| Compound | Band gap (eV) |
|---|---|
| Cd0.9Be0.1Te | 1.72 |
| Be3Al2Si6O18 | 8.9 |
| La0.92Bi1.08S3 | 0.98 |
| CaBi2Nb2O9 | 3.46 |